Q: What heat capacity has been measured for BaS (Fm-3m, 295 K)?
A: 49 J/(mol K).

Task: give the experimental result for LiHF2 (R-3m, 298.15 K).
Answer: heat capacity 70 J/(mol K)

Task: give the experimental result for UO2Cl2 (Pnma, 298.15 K).
Answer: heat capacity 108 J/(mol K)

Q: What heat capacity has been measured for Sr2PdO3 (Immm, ceramic, orthorhombic Sr2CuO3 type, 300 K)?
A: 127 J/(mol K).

Q: What heat capacity has been measured for Bi4Si3O12 (I-43d, 298 K)?
A: 355 J/(mol K).

Q: What heat capacity has been measured for MnO (Fm-3m, 300 K)?
A: 44 J/(mol K).

Q: What heat capacity has been measured for Mg2SiO4 (Fd-3m, powder, 306 K)?
A: 117 J/(mol K).

Q: What heat capacity has been measured for ZnTe (F-43m, 300 K)?
A: 50 J/(mol K).

Task: give the experimental result for PbCO3 (Pnma, 298.15 K).
Answer: heat capacity 87 J/(mol K)

Task: give the experimental result for AgSbTe2 (Fm-3m, ceramic, disordered rock salt, 295 K).
Answer: heat capacity 105 J/(mol K)

Q: What heat capacity has been measured for TiBr4 (Pa-3, 298.15 K)?
A: 132 J/(mol K).

Q: What heat capacity has been measured for KP(HO2)2 (I-42d, 298.15 K)?
A: 117 J/(mol K).

Task: give the experimental result for CdTe (F-43m, 298 K).
Answer: heat capacity 50 J/(mol K)

Task: give the experimental result for KBr (Fm-3m, 300 K).
Answer: heat capacity 52 J/(mol K)

Q: What heat capacity has been measured for NaN3 (R-3m, 298.15 K)?
A: 77 J/(mol K).

Task: give the experimental result for Ni3S2 (R32, 298.15 K).
Answer: heat capacity 118 J/(mol K)

Task: give the experimental result for KSCN (Pbcm, 298.15 K).
Answer: heat capacity 88 J/(mol K)

Task: give the experimental result for InAs (F-43m, 300 K).
Answer: heat capacity 48 J/(mol K)

Task: give the experimental result for Te (P3121, at 298 K).
Answer: heat capacity 26 J/(mol K)

Q: What heat capacity has been measured for C24H20Si (P-421c, 298.5 K)?
A: 396 J/(mol K).

Task: give the experimental result for AgCl (Fm-3m, 300 K).
Answer: heat capacity 53 J/(mol K)

Q: What heat capacity has been measured for BaHfS3 (Pnma, powder, 298.15 K)?
A: 122 J/(mol K).

Q: What heat capacity has been measured for EuNi1.95As2 (I4/mmm, 300 K)?
A: 124 J/(mol K).

Q: What heat capacity has been measured for RbI (Fm-3m, 300 K)?
A: 52 J/(mol K).

Task: give the experimental result for TiBr3 (R-3, 298.15 K).
Answer: heat capacity 102 J/(mol K)

Q: What heat capacity has been measured for Na2ZrO3 (C2/c, powder, 298.15 K)?
A: 126 J/(mol K).

Task: give the experimental result for Pd (Fm-3m, 298.15 K).
Answer: heat capacity 26 J/(mol K)

Task: give the experimental result for CaWO4 (I41/a, 298.15 K).
Answer: heat capacity 114 J/(mol K)

Task: give the experimental result for MnWO4 (P2/c, 298.15 K).
Answer: heat capacity 115 J/(mol K)

Q: What heat capacity has been measured for Co3O4 (Fd-3m, 298.15 K)?
A: 123 J/(mol K).